Values from experiment

formula, source, formation enthalpy [kJ/mol]
HfAlNi2 (Fm-3m), measured, -232.8
"Ag7AsSe6 (P213, powder, 298 K)", measured, -199.5
"BiTeBr (P3m1, 298 K)", measured, -127.2
"FeS2 (Pa-3, give or take 0.021, by drop solution calorimetry)", measured, -175
"FeS (P-62c, give or take 0.021, from the enthalpy of drop solution)", measured, -101
"Cd2Pr (P-3m1, 298 K)", measured, -138
"CdHClO (P63mc, powder, 298 K)", measured, -498
Cu8GeS6 (Pmn21), measured, -433.2